The forbidden gap is 2.35 eV in BiSbYO₄Cl, against 0.24 eV in Mg3Sb1.2Bi0.8.